What is the band gap of Lu2Fe3Si5? It has none, as it is a metal.

For Lu0.5Pr0.5VO4, the band gap is around 3.21 eV.

Ir2Lu has no band gap: it is a metal.

How wide is the band gap in LuN? It's about 1.6 eV.

Another example is AgLu(MoO4)2, with a band gap of about 3.08 eV.

LuMnO3 is a semiconductor. Its band gap is approximately 1.1 eV.